Bandgap
- Ba2As2S5: 2.02 eV
- silver orthothioarsenite: 2.0 eV
- zirconium monoarsenide: 0 eV
- Sn4As3: 0 eV